[experimental] Cr2F5 (C2/c, powder, 2 K): unit cell = a = 7.753 Å, b = 7.523 Å, c = 7.448 Å